Laboratory data

## Ru (P63/mmc, film, 18 nm): Co content above which hcp Ru-Co alloy films (Co replacing Ru) become superparamagnetic; this is the lower end of the superparamagnetic range, 44 to 60 at.% Co, found by comparing magnetization at 10 K and 298 K
Measured results
value: 44 at.% Co